The band gap is 2.6 eV for YbV2BiO8, 2.62 eV for Bi0.6Dy0.4VO4, 3.94 eV for ScV0.3P0.7O4 and 2.64 eV for Cs2NaVCl6.